The accepted value for the band gap of YCuTe2 is 0.6 eV.

Ge5Ir3Y2 is metallic, so its band gap is 0 eV.